Ni21Zr8 is a metallic conductor, and has no band gap. Ytterbium nickel borocarbide is a metal (Eg = 0 eV). What is the band gap of Cu0.9Ni0.1? It has none, as it is a metal. What is the band gap of YNi5? It has none, as it is a metal. Ni3CuN has no band gap: it is a metal. The conduction band of nickel phosphate lies around 4.74 eV above its valence band. NiAg2O2 is a metal, with no band gap. The band gap in Ca2NiOsO6 amounts to 0.33 eV. NiOOH possesses a band gap of 1.75 eV. The band gap of CsNiI3 is 1.47 eV.